| Crystal | Energy gap (eV) |
|---|---|
| dilanthanum triselenide | 2.3 |
| bismuth(III) selenide | 0.27 |
| trinickel tetraselenide | 0 |
| SnSe0.67S0.3I0.03 | 0.97 |